Some typical values of the band gap are 0 eV for Y₂C₂Cl₂, 2.87 eV for C₅H₆ClN₃O₂, 0.81 eV for C₂₈H₂₀F₄N₆ and 0 eV for Y₂FeC₄.